Energy gap
- Cs2HgSn3S8: 2.72 eV
- dicesium oxide (Cs2O): 2.0 eV
- CsPb2Cl5: 4.27 eV
- Cs2SnI2Cl2: 2.62 eV
- CsCdYSe3: 2.54 eV
- CsSc(SeO3)2: 5.2 eV